KY(WO4)2
Band gap: 4.3 eV

Y3Al5O12
Band gap: 6.5 eV

Y2C2Cl2
Band gap: 0 eV

YMnO3
Band gap: 1.28 eV

Rh3Y7
Band gap: 0 eV

Y2FeC4
Band gap: 0 eV

Ba2YGaTe5
Band gap: 1.08 eV

YMo6Se8
Band gap: 0 eV

Y2Ti2O5S2
Band gap: 1.9 eV

Pb3Y
Band gap: 0 eV